Reported measurements

compound & method & value [emu/cm3] \\
\hline
CoPt (P4/mmm, film, 300 K): Room-temperature saturation magnetisation of CuPt-type (L11) CoPt films, 750 ± 50 emu/cm3, higher than the 520 ± 50 emu/cm3 of P4/mmm (L10) films in the same study; the authors caution that the L10 value may be lowered by incomplete saturation at 6 T or by Pt interdiffusion & experiment & 750 \\
Mn2Sn (P63/mmc, polycrystal, 100 K): Net magnetization of ferro- or ferrimagnetic Mn2Sn at 100 K in 30 kOe (not fully saturated; density taken as 8.17 g/cm3), melt-spun ribbon annealed at 550 degC & experiment & 384 \\
ZnO (P63mc, film, 5 K): Saturation magnetisation at 5 K (uncertainty about 10 emu/cm3) gained by a ZnO film on implanting 8e19 As atoms per cm3, with the unimplanted background subtracted; the authors ascribe it to implantation damage, not to moments on As & experiment & 15 \\
InAs (F-43m, film): Saturation magnetization at 5 K of ferromagnetic InAs with Mn in place of 6.9% of the In & experiment & 26 \\